The band gap in Cu2NiSnSe4 amounts to 1.1 eV. The accepted value for the band gap of PbS0.5Se0.5 is approximately 0.33 eV.